| composition | unit cell, experimental |
|---|---|
| CuGaTe2 (I-42d) | a = 5.99 Å, c = 11.9 Å |